- La2Cd17 (P63/mmc): unit cell (lab-measured) a = 10.04 Å, c = 9.93 Å, 22.8 Å³ per atom
- YbCo2 (Fd-3m, powder): unit cell (lab-measured) a = 7.12 Å
- CuI (R-3m, 12-layer polytype): unit cell (lab-measured) a = 4.26 Å, c = 41.96 Å
- NbGa3 (I4/mmm): unit cell (lab-measured) a = 3.79 Å, c = 8.74 Å, 15.7 Å³ per atom
- ZnAs (Pbca, powder): unit cell (lab-measured) a = 5.68 Å, b = 7.28 Å, c = 7.56 Å
- H18PbC6N2Cl4 (Cc, 100 K): unit cell (lab-measured) 11.4 Å³ per atom
- Cu2Mo3Se4 (P-1, 173 K): unit cell (lab-measured) 18.3 Å³ per atom
- K2ZrSi3O9 (P63/m): unit cell (lab-measured) a = 6.94 Å, c = 10.18 Å, 14.1 Å³ per atom
- ZnSb2O4 (P42/mbc): unit cell (lab-measured) a = 8.51 Å, c = 5.93 Å, 15.3 Å³ per atom
- Ca4Al6O13 (I-43m): unit cell (lab-measured) a = 8.86 Å
- BC4S4N2Cl2F4 (P21/c, 293 K): unit cell (lab-measured) 16.3 Å³ per atom
- Er3CoGaS7 (P63, powder): unit cell (lab-measured) c = 6.06 Å
- KAuC2N2 (R-3): unit cell (lab-measured) a = 7.28 Å, c = 26.36 Å, 22.4 Å³ per atom
- Cu1.97Zn0.98Ge0.09Si0.93Se4 (Pmn21, 295 K): unit cell (lab-measured) a = 7.83 Å, b = 6.74 Å, c = 6.45 Å
- Mn3Al (Fm-3m, film, 50 nm): unit cell (lab-measured) a = 5.79 Å
- CeO2 (Fm-3m, 298 K): unit cell (lab-measured) a = 5.41 Å, 13.2 Å³ per atom
- CuZn2InSe4 (F-43m, 298 K): unit cell (lab-measured) a = 5.73 Å
- C22H14 (P-1, 90 K): unit cell (lab-measured) a = 6.24 Å, b = 7.64 Å, c = 14.33 Å
- Pt3Pb (Pm-3m): unit cell (lab-measured) a = 4.04 Å, 16.5 Å³ per atom
- Au2Se4O11 (C2/c): unit cell (lab-measured) 14.7 Å³ per atom
- MgAg (Pm-3m): unit cell (lab-measured) a = 3.23 Å, 16.8 Å³ per atom
- LaNb0.8As0.2O4 (C2/c, 295 K): unit cell (lab-measured) c = 5.27 Å
- Cu2HgSnS4 (I-42m, powder): unit cell (lab-measured) a = 5.58 Å, c = 10.89 Å
- RbTlO (C2/m): unit cell (lab-measured) a = 13.42 Å, b = 3.68 Å, c = 6.37 Å